Values from experiment

Ba3Ge2B6O16 (P-1, 293 K) | experimental | unit cell 11.7 Å³ per atom
Cu0.6Co0.2Zn0.2Fe2O4 (Fd-3m, powder, cubic spinel) | experimental | unit cell a = 8.42 Å